aluminum antimonide
Band gap: 1.6 eV

antimony selenobromide (SbSeBr)
Band gap: 1.84 eV

gallium antimonide (GaSb)
Band gap: 0.7 eV

chromium antimony trisulfide
Band gap: 0.9 eV

Pb9Sb8S21
Band gap: 1.5 eV

Ga0.832In0.168As0.134Sb0.866
Band gap: 0.56 eV